CuFe2Ge2
Band gap: 0 eV

KLaGeS4
Band gap: 3.4 eV